With a band gap of approximately 1.26 eV, Tl₂SnHgSe₄ is a semiconductor.

With a band gap of 2.3 eV, Mg(ScSe₂)₂ is a semiconductor.

Tl₂Mo₆Se₆ is metallic, so its band gap is 0 eV.

Cu₂Se is a semiconductor. Its band gap is 1.2 eV.

KAgPSe₃ is a semiconductor with a band gap of about 2.39 eV.

$E_g$(La₃LuSe₆) = 1.26 eV.

The valence and conduction bands of Cu2CdGeS0.8Se3.2 are separated by around 1.45 eV.

What is the band gap of Ta₂PdSe₆? It has none, as it is a metal.

CsCdTbSe₃ is known to have a band gap of around 2.67 eV.

For Tb₄Ti(SeO)₄, $E_g$ = 0.33 eV.